Laboratory data

When Te2Pd (P-3m1, at room temperature, by x-ray diffraction under pressure, on a powder) is measured, the pressure derivative of the bulk modulus is 6.7. When B13C2 (R-3m, at 293 K, by x-ray diffraction under pressure, on a single crystal) is measured, the pressure derivative of the bulk modulus is 3.2.